YZnAsO (P4/nmm) | experimental | unit cell a = 3.942 Å, c = 8.84 Å
Sr2SnSe5 (P21212, 293 K) | experimental | unit cell a = 12.057 Å, b = 16.583 Å, c = 8.639 Å, 26.99 Å³ per atom
CaGaSi (P6/mmm) | experimental | unit cell c = 4.44 Å
Hg4CdGa2Te8 (F-43m) | experimental | unit cell a = 12.479 Å
Li6MgBr8 (Fm-3m) | experimental | unit cell a = 10.98 Å
NdBr3 (Cmcm, powder) | experimental | unit cell a = 4.109 Å, b = 12.66 Å, c = 9.165 Å
ScAgP2S6 (P-31c) | experimental | unit cell a = 6.174 Å, c = 12.897 Å, 21.28 Å³ per atom
Hf2ON2 (Ia-3, powder, 298 K) | experimental | unit cell a = 10.069 Å
SnH16C6SO4 (P-1, 150 K) | experimental | unit cell 9.75 Å³ per atom
ZrCl3 (C2/m) | experimental | unit cell 40.84 Å³ per atom
C7H11N3O3 (P-1, 293 K) | experimental | unit cell 9.30 Å³ per atom
MoSe2 (P63/mmc, 2H) | experimental | unit cell a = 3.285 Å, c = 12.921 Å
H5C4NO3 (P212121, 133 K) | experimental | unit cell a = 5.427 Å, b = 7.242 Å, c = 12.445 Å, 9.41 Å³ per atom
C6H4O7N2 (P21, 153 K) | experimental | unit cell 9.60 Å³ per atom
SrBiIO2 (Cmcm) | experimental | unit cell a = 5.872 Å, b = 13.534 Å, c = 5.736 Å
C9H7BrN3O3Re (P-1, 100 K) | experimental | unit cell 14.15 Å³ per atom
Ce2Ga12Cu (P4/nbm, 90 K) | experimental | unit cell a = 6.09 Å, c = 15.348 Å, 18.97 Å³ per atom
CoAs3 (Im-3) | experimental | unit cell a = 8.206 Å, 17.26 Å³ per atom
KB5H2O9 (P21/c, 100 K) | experimental | unit cell 10.90 Å³ per atom
Bi4RuI2 (I4/m) | experimental | unit cell a = 11.839 Å, c = 6.697 Å
BaYAgTe3 (Cmcm) | experimental | unit cell a = 4.477 Å, b = 14.856 Å, c = 11.336 Å, 31.42 Å³ per atom
GdFeH8C6N6O4 (Cmcm, 173 K) | experimental | unit cell a = 7.402 Å, b = 12.781 Å, c = 13.598 Å, 12.37 Å³ per atom
TiOCl (Pmmn, orthorhombic FeOCl type) | experimental | unit cell b = 3.38 Å, c = 8.03 Å
CsTb2Ag3Se5 (Cmcm) | experimental | unit cell a = 4.278 Å, b = 15.429 Å, c = 17.426 Å, 26.14 Å³ per atom